The bandgap of KBiFe2O5 is 1.6 eV. Cu2OSeO3 possesses a bandgap of about 2.5 eV.